Values from experiment

composition	value (measured) [K]
FeSn (P6/mmm, powder): Approximate Neel temperature of FeSn, at which the magnetic Bragg peak of the layered antiferromagnetic order (ferromagnetic Fe planes alternating in sign along c) vanishes on warming	365
CuGeO3 (Pmma): Spin-Peierls (spin-singlet dimerisation) transition temperature of CuGeO3 with 0.91% of the Cu (not Ge) replaced by Zn; about 14 K undoped	12.5
CsP(HO2)2 (P21): Ferroelectric ordering temperature of CsH2PO4 under 0.33 GPa of hydrostatic compression (not biaxial strain), the point where ferroelectric order gives way to antiferroelectric order; lowered from 153 K at zero pressure	124.6
CsVI3 (P63/mmc): Néel temperature of CsVI3: antiferromagnetic order, with V spins antiparallel from one V plane to the next along the c-axis chains and in a 120° triangular arrangement within each plane (easy-plane type)	34.8
SrRuO3 (Pnma): temperature above which bulk SrRuO3 changes from Pnma to Imma	685
Co3(SnS)2 (R-3m, powder): Ferromagnetic Curie temperature from susceptibility with 45% of the S replaced by Se (Co3Sn2S1.1Se0.9); Se lowers it from 171-177 K in the pure compound	133.4
VO2 (P42/mnm, film, 10 nm, (001) face): Temperature of the metal-insulator transition (rutile metal above, V-V dimerised monoclinic insulator below) of 10 nm thick VO2(001) films strained to TiO2(001); the same from 7 to 10 nm, and the reference for thinner films	293
Ti2CuS4 (Fd-3m): Ferromagnetic Curie temperature of spinel CuCr1.3Ti0.7S4 (65% of the Ti in CuTi2S4 replaced by Cr)	163
Zr2Co (I4/mcm, polycrystal): Bulk superconducting transition temperature of Zr2Co with 31.2% of the Co replaced by Ni (5.9 K without Ni)	5.1
Fe2O3 (R-3c, nanostructure, another setting): Néel temperature (antiferromagnetic order below it) at ambient pressure of monoclinic zeta-Fe2O3, space group I2/a (No. 15, another setting of C2/c), a distorted bixbyite structure recovered after compressing beta-Fe2O3 above 30 GPa	69
Mn3ZnC (Pm-3m): Néel temperature (antiferromagnetic to paramagnetic) of Mn3ZnN, the x = 1 end of Mn3ZnC1-xNx in which all C is replaced by N	185
YTiO3 (Pnma, film, 57 nm, (100) face): Ferromagnetic Curie temperature of a 57 nm thick (100) YTiO3 film on LaAlO3 (110), nearly the same as that of the bulk single crystal	30